E_g(Ag3CuS2) = 1.05 eV. What is the band gap of ZnS0.7O0.3? It is approximately 3.1 eV. It takes about 1.88 eV to lift an electron across the band gap of BaHf0.176Zr0.824S3. BaHgSnS4 exhibits a band gap of approximately 2.77 eV.